Experimental results

composition & method & melting point [K] \\
\hline
Na2MoO4 (P63/mmc, powder) & experiment & 961 \\